Table 2. Energy gap of some solids
Material	$E_g$ (eV)
CeTiGe	0
Cu1.97Zn0.98Ge0.09Si0.93Se4	2.04
Nd₄(GeS₄)₃	2.62
GeFe₂O₄	2.3
SrGeOS₂	3.9
Li₂SrGeS₄	3.75